Some typical values of the band-gap energy are 0 eV for CaAuIn2 and 1.66 eV for Tl0.9In0.9Sn0.1Se2.